Lanthanum(III) hydride (LaH₃) is known to have a gap of 1.87 eV. The accepted value for the gap of Mn₂As₄H₃₂S₁₆N₈ is around 2.31 eV. The conduction band of Ba1.8H2.6I lies 3.1 eV above its valence band. KH₃(SeO₃)₂ is a wide-gap material whose gap is 4.88 eV. The gap is 8.0 eV in benzene (C₆H₆), against 2.47 eV in SiHO0.14.